Consider Ag₂In₂GeSe₆, which has a gap of about 1.55 eV. The accepted value for the gap of Ba₂CoO₂Ag₂Se₂ is 1.49 eV.